| Compound | Energy gap (eV) |
|---|---|
| LaNi2P2 | 0 |
| Ni(CN)2 | 2.0 |